For Sr2Co(BO3)2, $E_g$ = 3.5 eV.

What is the forbidden gap of BaCo2Al9? It has none, as it is a metal.